In the laboratory, MnAlCu2 (Fm-3m, elastic, 300 K) shows a Debye temperature of 376 K.
In the laboratory, Mo (Im-3m, elastic) shows a Debye temperature of 474 K.